Some typical values of the band gap are 3.71 eV for Sr₂NiTeO₆, 3.73 eV for SrGe₂O₃S₂, 3.1 eV for SrCuSF, 3.1 eV for Li₂SrSnS₄, 2.44 eV for SrCrO₄, 2.95 eV for Sr₂ScO₃CuSe, 3.8 eV for K₂SrTa₂O₇, 0.62 eV for Sr₂IrO₄, 3.97 eV for Sr0.98Ba0.02SnO3 and 0 eV for SrPd₂Ge₂.